The band gap of PtSn is 0 eV, as it is metallic.

It takes 2.3 eV to lift an electron across the band gap of lithium platinate.

Tl₂Pt₃ is a metal (E_g = 0 eV).

CePtSi is a metallic conductor, and has no band gap.

SrPt₂ is a metal (E_g = 0 eV).

For PtBiSe, the band gap is zero.